Energy gap
- BaSrTa₂(NO₂)₂: 1.95 eV
- Ba2Hf0.96Zr1.04S6: 1.92 eV
- BaHgSnS₄: 2.77 eV
- Ba₂ThCu₂S₅: 1.86 eV
- BaBiTe₃: 0.26 eV
- BaFe₂(PO₄)₂: 1.5 eV